Measured properties

Measurements on FeHO2 (Pmn21) yield a unit cell of a = 2.99 Å, b = 4.43 Å, c = 4.94 Å, 8.2 Å³ per atom. By experiment, one obtains for Sr2Cu3(SO)2 (I4/mmm, powder, 295 K) a unit cell of a = 3.92 Å, c = 18.2 Å. By experiment, one obtains for (NH4)2SO4 (Pna21, ferroelectric orthorhombic, Pna2_1 setting) a unit cell of a = 7.86 Å, b = 10.58 Å, c = 5.95 Å. By experiment, one obtains for Sr2CrSbO6 (C2/m, powder, 295 K) a unit cell of c = 5.56 Å. By experiment, one obtains for Gd3Fe5O12 (Ia-3d) a unit cell of a = 12.44 Å, 12.0 Å³ per atom. By experiment, one obtains for Ba3InSe4Cl (I4/mcm, 153 K) a unit cell of a = 8.54 Å, c = 15.02 Å, 30.4 Å³ per atom. Measurements on UBrN (P4/nmm) yield a unit cell of a = 3.94 Å, c = 7.95 Å. By experiment, one obtains for AlP3O9 (Cc) a unit cell of 11.4 Å³ per atom. Measurements on LiI (Fm-3m, film) yield a unit cell of a = 6.03 Å. Measurements on NdCuAs2 (P4/nmm, powder) yield a unit cell of a = 3.98 Å. Measurements on H7C5SN3 (P21/c, 153 K) yield a unit cell of 10.1 Å³ per atom. By experiment, one obtains for Hf2S (P63/mmc, powder) a unit cell of a = 3.38 Å, c = 11.85 Å.